| Material | Forbidden gap (eV) |
|---|---|
| Mg3Pb3TeP2O14 | 4.96 |
| CuGaSe0.75Te1.25 | 1.44 |
| Pb0.85Sn0.15Te | 0.11 |
| AuIn5Te8 | 0.77 |
| Hg2TeBr3 | 2.03 |
| Hg3Te2Cl2 | 2.63 |